CoBi3
Forbidden gap: 0 eV

Pd0.5Co0.5
Forbidden gap: 0 eV

CoSb3
Forbidden gap: 0.23 eV

PtCoO2
Forbidden gap: 0 eV

Co0.3333TiS2
Forbidden gap: 0 eV

CoAs2
Forbidden gap: 0.35 eV